How wide is the band gap in GaS0.37Se0.63? It's 2.24 eV.

Rb₃Cu₈Se₆ is a metal (Eg = 0 eV).